AgLu(MoO4)2 has a 3.08 eV band gap.

The band gap of PbSbO2I is 2.48 eV.

YPO4 ($E_g$ = 8.1 eV) is an insulator.

Another example is SrNb2O6, with a band gap of 4.18 eV.

Fe10Ti10O35 is a semiconductor whose band gap is 2.5 eV.

EuCu3Fe4O12 possesses a band gap of 0.12 eV.

With a band gap of 4.0 eV, TbTaO4 is a wide-gap material.

Another example is Mn4Ta2O9, with a band gap of 3.5 eV.

Eu2CuO4 is known to have a band gap of 1.7 eV.

$E_g$(Mn2V2O7) = 1.75 eV.